Band gap
- PuPt₃: 0 eV
- Pt₅Th: 0 eV
- Zr₅Pt₃: 0 eV
- Pt₃Te₄: 0 eV
- BiPt: 0 eV
- CePtIn: 0 eV
- UPt₄Ir: 0 eV
- Nb₅OPt₃: 0 eV
- PtNb: 0 eV
- UPt₅: 0 eV